| Material | $E_g$ (eV) |
|---|---|
| Eu2CuO4 | 1.7 |
| Cu2MgSiS4 | 3.2 |
| Ti2CuS4 | 0 |
| Cu2S (chalcocite) | 1.2 |